Going from LiMgBi to LiZnPS4, the band gap rises from 0.4 eV to 3.38 eV.

Li2CoSnS4 is a semiconductor with a band gap of about 2.42 eV.

Li2In2SiS6 is a wide-gap material with a band gap of around 3.61 eV.

Another example is LiBr, with a band gap of around 7.6 eV.

Li0.9Zn0.1Ge1.9Ga0.1N3 is a wide-gap material. Its band gap is approximately 3.72 eV.